Band-gap energy
- praseodymium ruthenate: 0.25 eV
- Sr₂Mg(BO₃)₂: 7.21 eV
- Er₂Ti₂S₂O₅: 1.94 eV
- YVSe₂O₈: 2.7 eV
- lead selenite (PbSeO₃): 3.17 eV
- nickel aluminate (NiAl₂O₄): 3.34 eV
- barium indium oxide: 2.94 eV
- caesium oxide (Cs₂O): 2.0 eV
- trivanadium pentoxide: 0.62 eV
- Ti0.77Ge0.23O2: 3.03 eV